GaP0.5As0.5 is a semiconductor whose gap is 2.03 eV. GaPO4 exhibits a gap of 7.1 eV. The gap in GaAs amounts to approximately 1.42 eV. The gap of CdGa4Sb4Te (0.8 eV) is narrower than that of GaCuO2 (Pna21) (1.47 eV). For Ga0.878In0.122As0.113Sb0.887, $E_g$ = 0.58 eV.